Table 9. Bandgap of some solids
Material	Eg (eV)
CsCa2Nb3O10	3.65
Ba2ScTaO6	4.66
BiGdO3	2.25
BaNbO(IO3)5	3.64
Gd2MoO6	3.28
BiSnSbO6	2.83